Band gap
- Ca5(PO4)2(SiO4): 5.16 eV
- SrNb2O6: 4.18 eV
- Li2O2: 3.0 eV
- Bi2Pd(SeO3)4: 2.06 eV
- Cu0.11Li0.89GaO2: 3.0 eV
- U3F12(H2O): 3.8 eV
- (Al0.11Ga0.89)2O3: 4.88 eV
- Nb0.78Ta0.22CuO3: 1.97 eV
- Ag2GeO3: 1.8 eV
- DyVO4: 3.72 eV